Bandgap
- calcium hexaboride: 1.0 eV
- calcium difluoride: 12.0 eV
- CaAs3: 0.17 eV
- calcium diantimonide: 0 eV
- CaTl3: 0 eV
- dicalcium stannide: 0.9 eV
- calcium indium sulfide (CaIn2S4): 1.98 eV
- CaIrSi3: 0 eV
- Ca3B6Rh8: 0 eV
- dicalcium pyrophosphate: 8.3 eV